Table 4. Band gap of some solids
Material	Eg (eV)
iron(III) titanate (Fe₂TiO₅)	2.2
barium iridium trioxide (BaIrO₃)	0.15
praseodymium orthovanadate (PrVO₄)	3.06
LaZrO₂N	2.8
Lu₂O₂Bi	0
BaZr0.84Fe0.16O3	3.0
Bi₂O₂(OH)(NO₃)	3.24
C₈H₂₂N₂O₂₀	4.01
LiIn(IO₃)₄	4.27
rubidium lanthanum tantalate (RbLaTa₂O₇)	3.88